Values from experiment

composition	value (measured) [nm per unit Se fraction]
SbSeI (Pnma, nanostructure): Slope of the (121) interplanar spacing (Pnam axes, chains along c; (112) in standard Pnma) of SbS(1-y)Se(y)I against the Se fraction y, from a linear fit over y = 0 to 1 (0.2984 nm at y = 0; slope uncertainty 0.00016 nm). Positive means the spacing grows as Se replaces S, so replacing all the Se of SbSeI by S shrinks it by 0.00511 nm	0.00511